What is the gap of gadolinium sesquichloride? It is approximately 0.85 eV. GdV₂BiO₈ is a semiconductor whose gap is around 2.6 eV. Another example is gadolinium aluminate, with a gap of 7.08 eV. Take the gap of GdFe₂BiO₆ to be about 1.8 eV. With a gap of about 7.08 eV, gadolinium aluminum borate (GdAl₃(BO₃)₄) is an insulator. For gadolinium sulfofluoride, Eg = 2.53 eV.